Table 6. Energy gap of some solids
Material	$E_g$ (eV)
FeB₄	0
FeAsS	0.78
Fe	0
Hf₃Fe(CuS₄)₂	0.22